Table 6. Band gap of some solids
Material	$E_g$ (eV)
Zr2Si	0
Os2Si3	2.3
ReSi2	0.13
LaCo9Si4	0